Another example is Sr0.93La0.07TiO3, with a gap of approximately 3.15 eV.

SrIrO3 is a metal, with no gap.

Sr2InO3CuSe has a gap of approximately 1.88 eV.

Sr2GeSe4 is characterized by a gap of about 2.0 eV.